Measured properties

[measured] LiGa (Fd-3m): Activation energy of Li+ hopping (a migration barrier on the vacancy-bearing Li sublattice, not a formation energy) in β-LiGa with 50 at.% Li: value = 0.11 eV
[measured] Cs2Te (Pnma, film): Photoemission threshold (band gap plus electron affinity, i.e. ionisation energy) of the thickest of three Cs2Te films, grown from 15.1 nm of evaporated Te and 92.3 nm of Cs; the final film thickness and crystal face are not reported: value = 3.37 eV
[measured] BN (P-6m2, film): Depth of the sulfur donor level (S on the N site) below the conduction band minimum of multilayer hexagonal BN, taken as the activation energy of the resistance: value = 0.349 eV
[measured] C (Fd-3m, film): Photon-energy threshold of the lower of two new photoconductive levels inside the band gap of Li-doped diamond (energy needed to photoionise the level, which can be filled from the nitrogen donor; the defect's atomic structure is not stated): value = 0.9 eV